For UPd₂In, the band gap is zero.

Pd₅P₂ is a metal (Eg = 0 eV).

Pd₁₇Se₁₅ is a metal (Eg = 0 eV).

PdSe exhibits a band gap of 0.2 eV.